Table 6. Bandgap of some solids
Material	E_g (eV)
SbTaO4	3.7
Gd2InSbO7	2.9
La5Ti2CuS5O7	1.9
LaTaON2	2.0
ZnTiO3	3.1
HgO	2.2